For RbPb2Cl2Br3, Eg = 3.62 eV.

The accepted value for the band gap of CuAlBr4 is around 4.39 eV.

BiOBr0.125I0.875's band gap is 1.75 eV.

Re6S8Br2's band gap is about 1.7 eV.

AgBr (Eg = 2.6 eV) is a semiconductor.

With a band gap of around 4.23 eV, PbBr2 is a wide-gap material.